Band gap
- Tl₂Sn(AsS₃)₂: 1.68 eV
- TlHgCl₃: 2.74 eV
- Tl₂GeTe₅: 0.17 eV
- AgTlS₂: 1.1 eV
- CaTl₃: 0 eV
- InTlSnS₄: 1.8 eV